CaAuIn2 is metallic, so its band gap is 0 eV.

Ca2CuO3 (Eg = 1.7 eV) is a semiconductor.

CaRh2 has a band gap of 0 eV. It is a metal.

CaSb2 has no band gap: it is a metal.

The band gap is 1.55 eV in Ca3N2, against 0.26 eV in CaMgSi.

Pb3Ca has no band gap: it is a metal.

CaMnO3 is a semiconductor whose band gap is 1.55 eV.

CaTe's band gap is about 4.1 eV.

How wide is the band gap in ZnCN2? It's 4.32 eV.